CsTaWO6 is a wide-gap material. Its forbidden gap is approximately 3.5 eV. W3Re is a metal, with no forbidden gap. Li4WO5 has a forbidden gap of approximately 4.0 eV. The forbidden gap in RbWTaO6 amounts to 3.8 eV. For CuV2S4, the forbidden gap is zero. The forbidden gap of LiMgP0.83V0.17O4 is approximately 3.9 eV.